Some typical values of the gap are 0 eV for Co2Si, 3.93 eV for Na2Ga2SiS6, 2.4 eV for SiSe2, 1.95 eV for Cd4SiSe6, 0 eV for CeIrAl4Si2 and 7.7 eV for Al4SiO8.